BaGdCuSe3
Band gap: 1.96 eV

iridium(IV) selenide (IrSe2)
Band gap: 1.0 eV